Bandgap
- Th: 0 eV
- AuTh2: 0 eV
- KThCuS3: 2.95 eV
- B2Ir3Th: 0 eV
- Pt3Th7: 0 eV
- ThS: 0 eV
- SeTh: 0 eV
- Th3Al2: 0 eV
- ThAl3: 0 eV
- ThRh3: 0 eV